{"formula": "MnSb2O6 (P321)", "source": "measured", "unit cell": "a = 8.8 Å, c = 4.72 Å, 11.7 Å³ per atom"}